Laboratory data

[measured] UVN2 (Pnma): unit cell = a = 5.45 Å, b = 3.19 Å, c = 10.67 Å, 11.6 Å³ per atom
[measured] U2Cl5O2 (Cmmm): unit cell = a = 8.43 Å, b = 13.66 Å, c = 4.11 Å
[measured] Na2UP2O9 (Pna21): unit cell = a = 13.26 Å, b = 8.13 Å, c = 6.97 Å, 13.4 Å³ per atom
[measured] Eu3RuO7 (Pna21, 150 K): unit cell = a = 14.64 Å, b = 7.38 Å, c = 10.68 Å, 13.1 Å³ per atom
[measured] CaLi2Ge (Pmmn): unit cell = a = 4.65 Å, b = 5.77 Å
[measured] NaC (I41/acd): unit cell = a = 6.76 Å, c = 12.7 Å, 18.1 Å³ per atom
[measured] Zn2SiO4 (Imma): unit cell = a = 5.74 Å, b = 11.51 Å, c = 8.4 Å, 9.9 Å³ per atom
[measured] Fe1.1405Ti0.8595O3 (R-3): unit cell = a = 5.08 Å
[measured] RbAuBr4 (P21/c): unit cell = 33.9 Å³ per atom
[measured] Cs2SnI6 (Fm-3m): unit cell = a = 11.67 Å
[measured] La1.9Ba0.1CuO4 (Cmce, 91 K): unit cell = b = 13.24 Å
[measured] CoTa2O6 (P42/mnm, powder): unit cell = a = 4.74 Å, c = 9.17 Å
[measured] Na2SeO3 (P21/c, 293 K): unit cell = 14.0 Å³ per atom
[measured] SrCu0.9975Co0.0025O2 (Cmcm): unit cell = a = 3.58 Å, b = 16.34 Å, c = 3.91 Å
[measured] MgH2SO5 (C2/c, 193 K): unit cell = 9.8 Å³ per atom
[measured] GdMgNi4 (F-43m, powder): unit cell = a = 7.04 Å
[measured] Co0.25Ni0.75 (Fm-3m, face-centred cubic disordered solid solution, 300 K): unit cell = a = 3.52 Å
[measured] Ti4.65Zr0.35Sn3 (P63/mcm): unit cell = a = 8.1 Å, c = 5.5 Å
[measured] MgTiO3 (R-3): unit cell = a = 5.05 Å, c = 13.9 Å, 10.2 Å³ per atom
[measured] TaP (I41md, non-centrosymmetric tetragonal, 300 K): unit cell = c = 11.33 Å
[measured] PrYbSe3 (Cmcm): unit cell = a = 4.02 Å, b = 13.05 Å, c = 9.87 Å
[measured] BaDy2CuO5 (Pnma): unit cell = a = 12.25 Å, b = 5.66 Å, c = 7.17 Å, 13.8 Å³ per atom
[measured] MgHfF6 (Fm-3m, 301 K): unit cell = a = 7.92 Å
[measured] MgO (Fm-3m): unit cell = a = 4.21 Å, 9.3 Å³ per atom